Measured properties

Experiment gives RbPuP2S7 (P21/c) a unit cell of 24.93 Å³ per atom.

Experiment gives NaF (Fm-3m, powder, 300 K) a unit cell of a = 4.634 Å.

Experiments find that Co2TiSn (Fm-3m, L2_1 Heusler, 300 K) has a unit cell of a = 6.066 Å.

Experiment gives CoAs (Cmcm) a unit cell of a = 3.458 Å, b = 5.869 Å, c = 5.292 Å, 13.43 Å³ per atom.

Experiment gives V15Ti (Im-3m) a unit cell of a = 3.045 Å.

Experiments find that V2MoO8 (C2) has a unit cell of a = 19.398 Å, b = 3.629 Å, c = 4.117 Å.

Experiments find that YV6Sn6 (P6/mmm) has a unit cell of a = 5.527 Å, c = 9.191 Å.

Experiment gives TiPO4 (Cmcm) a unit cell of a = 5.298 Å, b = 7.911 Å, c = 6.347 Å.

Experiment gives Ni5As2 (P63cm) a unit cell of a = 6.815 Å, c = 12.506 Å, 11.98 Å³ per atom.

Experiment gives CaCu3Ti4O12 (Im-3, powder, cubic A-site-ordered perovskite, 290 K) a unit cell of a = 7.391 Å.

Experiments find that Cr (Im-3m) has a unit cell of a = 2.884 Å, 11.99 Å³ per atom.

Experiments find that MgPdF6 (R-3) has a unit cell of a = 4.98 Å, c = 13.48 Å, 12.06 Å³ per atom.

Experiment gives HoBPd3 (Pm-3m) a unit cell of a = 4.126 Å, 14.05 Å³ per atom.

Experiment gives C8H20F6N4O6PRh2 (P-1, 118 K) a unit cell of 9.82 Å³ per atom.

Experiment gives Zr0.852Y0.148O1.926 (Fm-3m, doped, cubic fluorite, 300 K) a unit cell of a = 5.152 Å.

Experiment gives MnSO3 (R-3) a unit cell of a = 12.902 Å, c = 8.002 Å, 12.82 Å³ per atom.